The band gap is 1.65 eV for SnS1.4Se0.6, 0.21 eV for Sn1.03Te, 1.54 eV for SrCdSnSe4, 1.73 eV for Sn2P2Se6, 2.4 eV for Rb2Hg3Sn2S8 and 0 eV for U3Cu3Sn4.